Ag₆HgSiSe₆
Gap: 1.0 eV

Ag₅IO₆
Gap: 1.4 eV

AgF
Gap: 2.8 eV

Ba₃Sc₂Ag₂Se₂O₅
Gap: 2.58 eV

Ba₂CoO₂Ag₂Se₂
Gap: 1.49 eV

AgBr
Gap: 2.6 eV

Cs₂AgBr₂I
Gap: 3.53 eV

AgBiI₄
Gap: 1.72 eV

AgGaO₂ (β)
Gap: 2.18 eV

Ag₆PS₅Br
Gap: 1.95 eV